Researchers measured Pb0.1Sn0.9Se0.1Te0.9 (Fm-3m) and found that its mean speed of sound is 2 km/s.
When Ti (P63/mmc) is measured, the mean speed of sound is 3.5 km/s.
Researchers measured Ag2Te (P21/c, polycrystal, 98% dense) and found that its mean speed of sound is 1.4 km/s.
When ZnSnSb2 (I-42d, polycrystal, 295 K) is measured, the mean speed of sound is 2.6 km/s.
When AgBiSe2 (Fm-3m) is measured, the mean speed of sound is 1.6 km/s.
When Mg3Al2Si3O12 (Ia-3d) is measured, the mean speed of sound is 5.6 km/s.
Researchers measured AgInSe2 (I-42d, polycrystal) and found that its mean speed of sound is 1.7 km/s.
When Be2SiO4 (R-3) is measured, the mean speed of sound is 6.5 km/s.